Band-gap energy
- Ca0.98Mg0.02TiO3: 3.44 eV
- CaAlSi: 0 eV